Measured properties

Li2Eu1.45Ta3O10 (I4/mmm, 293 K) was studied experimentally, and its unit cell equals a = 3.943 Å, c = 26.094 Å.
Te6Cl2O11 (P21/m) was studied experimentally, and its unit cell equals 16.12 Å³ per atom.
As measured, Li3Al2 (R-3m) is found to have a unit cell of a = 4.508 Å, c = 14.259 Å.
As measured, Ba2CaSi4B2O14 (I-42m) is found to have a unit cell of a = 10.951 Å, c = 10.304 Å, 13.43 Å³ per atom.
As measured, Ag3AuS2 (P4132) is found to have a unit cell of a = 9.72 Å, 19.13 Å³ per atom.
As measured, Na2Ti3Cl8 (R-3m) is found to have a unit cell of a = 7.433 Å, c = 19.721 Å, 24.20 Å³ per atom.
As measured, Ce3GaBr3 (Pm-3m, 293 K) is found to have a unit cell of a = 6.004 Å, 30.92 Å³ per atom.
HgH16C6N4Cl2 (C2/c, 293 K) was studied experimentally, and its unit cell equals 11.09 Å³ per atom.
BaRhO3 (P63/mmc) was studied experimentally, and its unit cell equals a = 5.744 Å, c = 9.642 Å, 13.78 Å³ per atom.
As measured, VAsH9C3NO5F (C2/c, 293 K) is found to have a unit cell of 9.80 Å³ per atom.
As measured, CaRuO3 (Cmcm, powder, 300 K) is found to have a unit cell of a = 3.114 Å, b = 9.826 Å, c = 7.297 Å.
As measured, LuB2C2 (P4/mbm) is found to have a unit cell of a = 5.321 Å, c = 3.447 Å, 9.76 Å³ per atom.
UAs2 (P4/nmm) was studied experimentally, and its unit cell equals a = 3.954 Å, c = 8.116 Å, 21.15 Å³ per atom.
K2MnV2O7 (P-421m) was studied experimentally, and its unit cell equals a = 8.609 Å, c = 5.537 Å.
Rb2USi4O12 (P-1, 293 K) was studied experimentally, and its unit cell equals 15.75 Å³ per atom.
As measured, NaSiBO4 (P21/c) is found to have a unit cell of 10.20 Å³ per atom.
As measured, Pt5Se4 (P21/c) is found to have a unit cell of 18.35 Å³ per atom.
As measured, GdOs4P12 (Im-3, powder) is found to have a unit cell of a = 8.066 Å.
As measured, PrTiO3 (Pnma, orthorhombic perovskite, Pbnm setting) is found to have a unit cell of a = 5.555 Å, b = 5.615 Å, c = 7.821 Å.
As measured, Cr0.088Pt0.912 (Fm-3m) is found to have a unit cell of a = 3.904 Å.
Al3Pd5 (Pbam) was studied experimentally, and its unit cell equals a = 5.35 Å, b = 10.41 Å, c = 4.03 Å.
Co3P2O8 (P21/c, powder, monoclinic, alpha-Mg3P2O8 type) was studied experimentally, and its unit cell equals a = 5.063 Å, b = 8.363 Å, c = 8.789 Å.
SrPdSi3 (I4mm, powder) was studied experimentally, and its unit cell equals c = 10.029 Å.
GdIr2B2 (Fddd) was studied experimentally, and its unit cell equals a = 5.83 Å, b = 9.275 Å, c = 10.772 Å.
As measured, BaClF (P4/nmm) is found to have a unit cell of a = 4.394 Å.
Al4Bi2O9 (Pbam) was studied experimentally, and its unit cell equals a = 7.713 Å, b = 8.114 Å, c = 5.691 Å, 11.87 Å³ per atom.
As measured, H10C6O3 (P21/c) is found to have a unit cell of 9.11 Å³ per atom.
Hg2Cu2F6S (Fd-3m) was studied experimentally, and its unit cell equals a = 10.735 Å.
As measured, Ti3SiC2 (P63/mmc, powder) is found to have a unit cell of a = 3.065 Å, c = 17.67 Å.
As measured, C7H12O4 (C2, 173 K) is found to have a unit cell of 8.67 Å³ per atom.
LaCrO3 (Pnma, 293 K) was studied experimentally, and its unit cell equals a = 5.483 Å, b = 7.769 Å, c = 5.522 Å, 11.76 Å³ per atom.
As measured, Nb2SnC (P63/mmc, powder) is found to have a unit cell of a = 3.238 Å.